What is the band gap of Zn2In2O5? It is about 2.9 eV. How wide is the band gap in CuInS1.2Se0.8? It's around 1.16 eV.